For NbSn₂, the bandgap is zero. NbS₃ (P21/m) is characterized by a bandgap of around 0.38 eV.